Ba₂N is a metal ($E_g$ = 0 eV).

The band gap is 3.65 eV in BaSn(PO₄)₂, against 3.09 eV in Ba₂V₂O₇.

It takes 4.43 eV to lift an electron across the band gap of BaGeOS₂.